Some typical values of the energy gap are 0.08 eV for TiSe2, 0 eV for Ti2SC, 0 eV for Nb0.875Ti0.125 and 0 eV for Ti6Sn5.